It takes 5.0 eV to lift an electron across the energy gap of Sr(SbO₃)₂.

Cu₂SrGeS₄ has a 2.8 eV energy gap.

How wide is the energy gap in SrZnGeS₄? It's about 3.63 eV.

For SrBiClO₂, the energy gap is 3.5 eV.